PbFe2Te4 is a semiconductor. Its band gap is around 0.55 eV. How wide is the band gap in strontium orthoplumbate? It's around 1.75 eV. With a band gap of 3.26 eV, Pb0.67La0.22TiO3 is a wide-gap material. Consider PbO (tetragonal), which has a band gap of about 1.9 eV.